[experimental] CdIn2S4 (Fd-3m, nanostructure, cubic spinel, UV-vis diffuse reflectance): band gap = 2.25 eV
[experimental] Ga3SbP2 (F-43m): band gap = 1.65 eV